Band-gap energy
- platinum (Pt): 0 eV
- platinous sulfide (PtS): 0.64 eV
- (NH4)2PtI6: 1.36 eV
- platinum digermanide: 0 eV
- cesium hexachloroplatinate (Cs2PtCl6): 2.16 eV
- plutonium: 0 eV
- PuAl2: 0 eV
- Pu2TeO2: 0.65 eV
- plutonium sesquicarbide: 0 eV
- PuB2C: 0 eV